When Au0.25Pd0.75Te2 (P-3m1, McMillan) is measured, the electron–phonon coupling constant is 0.62.
When LaAgSb2 (P4/nmm, McMillan) is measured, the electron–phonon coupling constant is 0.34.
Researchers measured Nb5Sn2Al (I4/mcm, polycrystal, McMillan) and found that its electron–phonon coupling constant is 0.46.
Researchers measured LaRh3B2 (P6/mmm, hexagonal kagome-layered structure, McMillan) and found that its electron–phonon coupling constant is 0.43.
Researchers measured V3Ge (Pm-3n, McMillan) and found that its electron–phonon coupling constant is 0.61.